{"formula": "AlN (P63mc, 4.2 K): Slope of the lowest (A) exciton energy of wurtzite AlN, which tracks the band gap, with uniaxial stress along the a axis [11-20]. Tensile stress is positive: the energy falls by 21.8 meV per GPa of tension. Measured under compression, which raises it", "source": "measured", "value [meV/GPa]": -21.8}
{"formula": "BaMoO4 (I41/a): Pressure coefficient dEg/dP of the direct band gap of scheelite BaMoO4 under hydrostatic pressure from ambient to 6.2 GPa (negative: the gap narrows on compression; 4.43 eV at ambient pressure)", "source": "measured", "value [meV/GPa]": -4.4}
{"formula": "PbS (Fm-3m, nanostructure): Pressure coefficient of the lowest exciton absorption peak of quantum-confined rock-salt PbS nanocrystals 6.7 nm in diameter, linear fit from ambient to about 5 GPa (negative: red shift on compression)", "source": "measured", "value [meV/GPa]": -61}
{"formula": "WS2 (P-6m2, film, 3 layers, 295 K): Pressure coefficient dE/dP of the direct A exciton (not the indirect gap) of trilayer WS2 adhering to sapphire, hydrostatic pressure up to about 1.7 GPa; positive means the energy rises under pressure (the stiff substrate sets the in-plane compression)", "source": "measured", "value [meV/GPa]": 8.5}
{"formula": "ZnO (P63mc, 300 K): Rate at which the shallow donor's ionisation energy rises with hydrostatic pressure (positive: the level moves down, away from the conduction-band edge), from the Hall coefficient at 300 K up to about 8 GPa", "source": "measured", "value [meV/GPa]": 5}
{"formula": "WS2 (P63/mmc, monolayer, 1H monolayer): direct optical gap, linear region, hydrostatic pressure", "source": "measured", "value [meV/GPa]": 54}
{"formula": "Mo0.5W0.5S2 (P63/mmc, monolayer, 1H monolayer, random alloy): direct optical gap, linear region, hydrostatic pressure", "source": "measured", "value [meV/GPa]": 36}
{"formula": "InSe (R3m, 3-layer polytype): Pressure coefficient dE/dP of the indirect gap from the valence-band maximum at Z to the conduction-band minimum at B, above 1 GPa of hydrostatic pressure (negative: the gap narrows)", "source": "measured", "value [meV/GPa]": -22}
{"formula": "BaFe2As2 (I4/mmm, tetragonal, 300 K): mean Fe phonon energy, out-of-plane polarization", "source": "measured", "value [meV/GPa]": 0.45}
{"formula": "ZnO (P63mc): Hydrostatic pressure coefficient dEg/dP of the fundamental band gap (A valence band to conduction band) of wurtzite ZnO; positive means the gap widens under compression", "source": "measured", "value [meV/GPa]": 24.7}
{"formula": "FeSi2 (Cmce): Pressure coefficient dEg/dP of the direct band gap of β-FeSi2 under hydrostatic pressure, from the shift of the optical absorption edge (positive: the gap widens under compression)", "source": "measured", "value [meV/GPa]": 15.9}
{"formula": "SrCrO4 (P21/c): pressure coefficient of the band gap, dEg/dP", "source": "measured", "value [meV/GPa]": 17}